Some typical values of the band-gap energy are 0 eV for LaRhSi, 4.6 eV for LaMg0.6667Ta0.3333O3, 0 eV for LaS, 1.75 eV for La3Se4Cl, 4.4 eV for LaGaO3, 0 eV for LaRhSi3, 0 eV for LaAl3Au, 2.7 eV for CaLa2S4, 0 eV for Al2La and 0 eV for LaNiAl.